Values from experiment

By experiment, one obtains for C5H11PO6 (P-1, 100 K) a unit cell of 9.09 Å³ per atom.
By experiment, one obtains for Sr2FeWO6 (P21/c) a unit cell of 12.57 Å³ per atom.
Measurements on Co0.25Mn0.75Cr2O4 (Fd-3m, 295 K) yield a unit cell of a = 8.412 Å.
Measurements on LiMn2O4 (Fd-3m) yield a unit cell of a = 8.24 Å, 9.99 Å³ per atom.